RbGaGeS₄ possesses a gap of approximately 3.26 eV. AgGaTe₂ has a gap of 1.32 eV. GaAs is a semiconductor with a gap of approximately 1.42 eV. The gap in Zn0.51Mn0.49Ga2Se4 amounts to 2.38 eV. BaGa₂GeSe₆ exhibits a gap of 2.22 eV. AgGaO₂ (β) is a semiconductor. Its gap is about 2.18 eV. For FeGa2.724Al0.276, E_g = 0.42 eV. MnGa₂S₄ has a 3.47 eV gap. Ga is a metal, with no gap. The conduction band of CoGa₂O₄ lies 3.55 eV above its valence band.